Measured properties

Ir (Fm-3m): Melting temperature of fcc iridium under a pressure of 40 GPa (the temperature itself, not a shift; uncertainty 200 K, and about 7.5 GPa in pressure) | measured | value 4260 K
VAu4 (I4/m): Approximate temperature below which chemically ordered Au4V becomes ferromagnetic (Curie temperature); the transition varies from sample to sample, with 50 K given as typical | measured | value 60 K
Nb (Im-3m, polycrystal): Melting temperature under a pressure of 38 GPa (2750 K at ambient pressure), approximate, from the loss of the Bragg peaks and onset of diffuse scattering | measured | value 3450 K
MnPt3 (Pm-3m, polycrystal): Spin-glass-like freezing temperature (susceptibility cusp) of L1_2 Mn0.5Cu0.5Pt3: with half of the Mn in MnPt3 replaced by Cu, the alloy freezes as a spin glass instead of ordering ferromagnetically | measured | value 35 K
Cu2Te2Cl2O5 (P-4, powder): Néel temperature (incommensurate antiferromagnetic order) of Cu2Te2O5Cl2 with 25% of the Cl replaced by Br, down from 18.2 K without Br | measured | value 17.2 K
GeRu (P213): Magnetic ordering temperature (ferromagnetic or helimagnetic order) of RuGe with 4.6% of the Ru replaced by Co; undoped RuGe is diamagnetic and does not order | measured | value 8.5 K
InCuTe2 (I-42d, powder): Cation order-disorder temperature of CuInTe2: on heating, the Cu/In-ordered tetragonal chalcopyrite (I-42d) turns into the cubic high-temperature phase (not into CuAu-type P-4m2 order) | measured | value 936 K
TiN (Fm-3m, film): Superconducting transition temperature of TiN with 45% of the Ti replaced by Nb, up from 4.2 K for pure TiN | measured | value 15.2 K